Task: give the experimental result for BaTe (Fm-3m).
Answer: unit cell a = 7.007 Å

Q: What unit cell has been measured for Ni3.92Au3.08 (Fm-3m)?
A: a = 3.81 Å.

Q: What unit cell has been measured for SiBi12O20 (I23)?
A: a = 10.08 Å, 15.52 Å³ per atom.

Q: What unit cell has been measured for Sn0.9V0.1O2 (P42/mnm, nanostructure)?
A: a = 4.703 Å, c = 3.186 Å.

Q: What unit cell has been measured for W17O47 (P2/m)?
A: 13.41 Å³ per atom.

Task: give the experimental result for PbAlBO4 (Pnma, powder, 295 K).
Answer: unit cell a = 6.921 Å, b = 5.713 Å, c = 8.021 Å

Q: What unit cell has been measured for LaNi4.1Mn0.91 (P6/mmm)?
A: a = 5.089 Å, c = 4.082 Å.

Task: give the experimental result for Al0.702Ni1.036V0.262 (Pm-3m).
Answer: unit cell a = 2.894 Å

Task: give the experimental result for Ti0.9488Y0.0512O2 (I41/amd, nanostructure).
Answer: unit cell a = 3.797 Å, c = 9.641 Å

Q: What unit cell has been measured for H12C4BrN (P4/nmm, 150 K)?
A: a = 7.659 Å, c = 5.457 Å, 8.89 Å³ per atom.

Q: What unit cell has been measured for Cu2O (Pn-3m)?
A: a = 4.269 Å, 12.96 Å³ per atom.

Q: What unit cell has been measured for Zn0.8Co2.2O4 (Fd-3m, nanostructure)?
A: a = 8.116 Å.

Task: give the experimental result for SrPdMg2 (Cmcm).
Answer: unit cell a = 4.364 Å

Task: give the experimental result for CsUF6 (R-3, powder).
Answer: unit cell a = 8.028 Å

Task: give the experimental result for H8C6NO2F (P212121, 150 K).
Answer: unit cell a = 6.871 Å, b = 9.145 Å, c = 9.506 Å, 8.30 Å³ per atom

Task: give the experimental result for RbCdCO3F (P-6c2, 293 K).
Answer: unit cell a = 5.211 Å, c = 9.065 Å, 15.23 Å³ per atom